For Ba5Nb4O15, the band gap is approximately 3.8 eV. Nb3O7F's band gap is approximately 3.39 eV.